Values from experiment

[experimental] Ba2SnS3F2 (Pnma): unit cell = a = 6.204 Å, b = 19.295 Å, c = 6.323 Å, 23.65 Å³ per atom
[experimental] Ba2CaUO6 (P21/c, powder, 298 K): unit cell = a = 6.162 Å, b = 6.118 Å